composition & method & unit cell \\
\hline
TlSb5S8 (Pc) & experiment & 25.42 Å³ per atom \\
Sr3V2O8 (R-3m) & experiment & a = 5.621 Å, c = 20.1 Å, 14.10 Å³ per atom \\
CsNa2BO3 (Pmmn) & experiment & a = 5.797 Å, b = 6.263 Å, c = 5.601 Å, 14.52 Å³ per atom \\
C16H22Fe3N2O20P4 (P-1, 295 K) & experiment & 10.16 Å³ per atom \\
Eu(BO2)3 (C2/c) & experiment & c = 6.283 Å \\
K2Te3 (Pnma) & experiment & a = 15.952 Å, b = 10.343 Å, c = 4.645 Å, 38.32 Å³ per atom \\
C7H6Cl4N2O2 (Cc, 295 K) & experiment & 13.28 Å³ per atom \\
CaH12CO9 (C2/c) & experiment & 8.20 Å³ per atom \\
C9H11N2O2 (P-1, 120 K) & experiment & 9.19 Å³ per atom \\
NaMnP (P4/nmm, powder, 15 K) & experiment & a = 4.07 Å \\
K2PtC4I2N4 (P21/c) & experiment & 21.68 Å³ per atom \\
GaNi3 (Pm-3m) & experiment & a = 3.576 Å \\
Na3Li3Sc2F12 (Ia-3d) & experiment & a = 12.607 Å, 12.52 Å³ per atom \\
ZrAlCu2 (Fm-3m) & experiment & a = 6.216 Å \\
C5H4ClCuN (P-1, 293 K) & experiment & 11.92 Å³ per atom \\
Fe3P (I-4, tetragonal schreibersite-type, 300 K) & experiment & a = 9.11 Å, c = 4.463 Å \\
NbIr (P4/mmm) & experiment & a = 2.848 Å, c = 3.863 Å, 15.66 Å³ per atom \\
ThSiO4 (I41/amd) & experiment & a = 7.148 Å, c = 6.309 Å, 13.43 Å³ per atom \\
KOs2O6 (Fd-3m, cubic beta-pyrochlore) & experiment & a = 10.101 Å \\
CaZn2P2 (P-3m1, powder, trigonal P-3m1 Zintl phase) & experiment & a = 4.038 Å, c = 6.836 Å \\
FeH10C4N2Cl2 (C2/c, 173 K) & experiment & 10.31 Å³ per atom \\
SiO2 (C2221) & experiment & a = 5.034 Å, b = 8.755 Å, c = 8.212 Å, 15.08 Å³ per atom \\
As2O3 (P21/c) & experiment & a = 4.546 Å, b = 13.001 Å \\
KErO2 (R-3m) & experiment & a = 3.43 Å, c = 18.58 Å \\